Table 5. Band gap of some solids
Material	E_g (eV)
LaTaO₂N	1.9
Bi₁₂O₁₅Cl₆	2.54
Pb₂Pd(SeO₃)₂Cl₂	1.96
Bi₂OS₂	0.99
Zn₄B₆O₁₂Se	4.42
LaMnPO	1.0